BaCo2Al9 has no band gap: it is a metal.

Barium aluminum oxide has a wider band gap (5.8 eV) than BaHgSe2 (1.56 eV).

For Ba2ZrTiO6, the band gap is 3.3 eV.